LiNb0.75Ta0.25O3 exhibits a bandgap of approximately 4.1 eV. Take the bandgap of strontium pyrotantalate (Sr2Ta2O7) to be approximately 4.6 eV.